Consider LiEuAsS₃, which has a band gap of 2.0 eV.

For LiCdP, the band gap is 1.3 eV.

The conduction band of CLYB lies 5.7 eV above its valence band.

Li₂CdSiS₄ ($E_g$ = 3.76 eV) is a wide-gap material.

Li₂In₂GeSe₆ is a semiconductor whose band gap is approximately 2.3 eV.

The accepted value for the band gap of lithium iridate (Li₂IrO₃) is 0.34 eV.

The band gap in LiBa₂InS₄ amounts to 3.05 eV.

Lithium triniobate ($E_g$ = 3.71 eV) is a wide-gap material.

The band gap of lithium aluminum nitride (Li₃AlN₂) is around 4.4 eV.

With a band gap of about 6.0 eV, lithium metagermanate (Li₂GeO₃) is an insulator.